| Crystal | Forbidden gap (eV) |
|---|---|
| LaRhSi3 | 0 |
| GeLaPt | 0 |
| LaH3 | 1.87 |
| LaOs2 | 0 |
| SrLa4Ti4O15 | 3.82 |
| LaRhSi | 0 |